BaMgF₄ (E_g = 9.5 eV) is an insulator.

The accepted value for the energy gap of SbF₃ is 4.3 eV.

Ba₂SnSe₃F₂ possesses an energy gap of about 2.49 eV.

BiOF is a wide-gap material with an energy gap of 3.6 eV.

The energy gap of BaCuTeF is 2.3 eV.

The energy gap in EuGa₂Te₄ amounts to 1.1 eV.